Laboratory data

Li2HfF6 (P-31m, 293 K) by measurement -> unit cell a = 4.975 Å, c = 4.645 Å, 11.06 Å³ per atom
GdAgZnP2 (P-3m1) by measurement -> unit cell a = 4.123 Å, c = 6.685 Å
Nb2Tl4S11 (P-1) by measurement -> unit cell 25.44 Å³ per atom
Cu0.6Co0.4Fe2O4 (Fd-3m, powder, cubic spinel) by measurement -> unit cell a = 8.401 Å